How wide is the band gap in Ho3GaS6? It's 3.03 eV. How wide is the band gap in Zr0.2Ti0.8S3? It's 1.19 eV. The band gap in TaCuS3 amounts to 1.24 eV. It takes about 3.52 eV to lift an electron across the band gap of Sr2ZnSn2OS6.